The forbidden gap is 1.89 eV for BaHf0.365Zr0.635S3, 0.88 eV for HfS1.81Te0.19, 1.35 eV for HfS0.51Se1.49, 1.13 eV for hafnium diselenide, 1.88 eV for BaHf0.45Zr0.55S3, 0 eV for hafnium disilicide, 1.96 eV for hafnium disulphide, 0 eV for Hf5Re24, 0 eV for HfRh and 0 eV for Hf2Ge.